Some typical values of the band gap are 1.52 eV for Te3Cl2, 5.9 eV for BaTeH2(OF2)2, 0.48 eV for In4Te3 and 1.84 eV for LiGa0.55In0.45Te2.